Some typical values of the bandgap are 0 eV for Dy(FeGe)₂, 3.84 eV for CsDyZnS₃, 3.28 eV for DyCrO₃ and 2.66 eV for DyV₂BiO₈.